| Material | Gap (eV) |
|---|---|
| Ag1.5Cu1.5PS4 | 2.37 |
| In6S7 | 0.64 |
| TlS | 0.9 |
| Tl2GeS3 | 2.3 |
| P2Pd3S8 | 2.12 |
| Hf3Co(CuS4)2 | 0.22 |